Cs2FeP2Se6 is a semiconductor whose band gap is about 2.02 eV. CeSbSe2O is characterized by a band gap of 0.6 eV. Cu2ZnSiSe4 ($E_g$ = 2.2 eV) is a semiconductor. For LiInSe2, the band gap is approximately 2.86 eV. Tb4O4Se3 has a band gap of around 1.38 eV. Zn0.92Cd0.08Se possesses a band gap of about 2.61 eV. What is the band gap of TlGaSnSe4? It is 1.95 eV. The band gap of Cu3YSe3 (0.88 eV) is narrower than that of Cu3PS3Se (2.06 eV). TlBiP2Se6 has a band gap of 1.23 eV.